What is the bandgap of Al? It has none, as it is a metal.

ZrAl₃ is a metal, with no bandgap.

AlSnBO₄ is characterized by a bandgap of 3.73 eV.

Another example is ZnAl₂S₄, with a bandgap of 3.42 eV.